Table 5. Bandgap of some solids
Material	Eg (eV)
CeClO	3.05
CeCd3P3	0.75
KCuCe2S6	1.8
CePd5Al2	0